SiSe2
Band gap: 2.4 eV

Tl4PbSe3
Band gap: 0.34 eV

BaTiSe3
Band gap: 0.2 eV

Gd2SeO2
Band gap: 3.6 eV

Cd5Te4Se
Band gap: 1.43 eV

CaSe
Band gap: 3.85 eV